NdRhIn5 (P4/mmm, at high temperatures, from the magnetic susceptibility) by measurement -> effective paramagnetic moment 3.7 μB
YbNi2Ge2 (I4/mmm, along a, from a Curie–Weiss fit, on a single crystal) by measurement -> effective paramagnetic moment 4.5 μB
HoRuSi (Pnma, from a Curie–Weiss fit to susceptibility, on a polycrystal) by measurement -> effective paramagnetic moment 11 μB
ErRh2Si2 (I4/mmm, fitted above 12.8 K, from the magnetic susceptibility, on a polycrystal) by measurement -> effective paramagnetic moment 9.4 μB
PrAu2Si2 (I4/mmm, fitted above 100 K, from a Curie–Weiss fit, on a polycrystal) by measurement -> effective paramagnetic moment 3.5 μB
PuSb (Fm-3m, from the magnetic susceptibility) by measurement -> effective paramagnetic moment 1 μB
PrRh6Ge4 (P-6m2, along c, fitted above 100 K, from a Curie–Weiss fit to susceptibility, on a single crystal) by measurement -> effective paramagnetic moment 3.6 μB